CeTmS3 is characterized by a band gap of 1.3 eV.

Sm2Mn3Sb4S12 exhibits a band gap of 1.5 eV.

Li2PbGeS4 has a band gap of 2.41 eV.

It takes approximately 2.32 eV to lift an electron across the band gap of Ca2SnS4.

The band gap in PbGeS3 amounts to about 2.57 eV.

The band gap of yttrium monosulfide is 0 eV, as it is metallic.